Table 2. Band gap of some solids
Material	Eg (eV)
Ba0.35Sr0.65Si2	1.15
SrP₂	1.3
K₂SrTa₂O₇	3.8
Sr₂SiS₄	4.35
SrCu₂Sb₂	0
Ba₂SrSc₂Cu₂S₂O₅	3.12